KBi3S5
Band gap: 1.26 eV

bismuth tin oxide (Bi2Sn2O7)
Band gap: 2.75 eV

Bi7O5F11
Band gap: 4.05 eV

bismuth titanium niobate (Bi3TiNbO9)
Band gap: 3.1 eV